Table 5. Band gap of some solids
Material	Eg (eV)
Ca2FeOsO6	1.2
OsW	0